Table 2. Energy gap of some solids
Material	$E_g$ (eV)
ZrB12	0
ZrSSe	1.46
Zr3Pb	0
Zr	0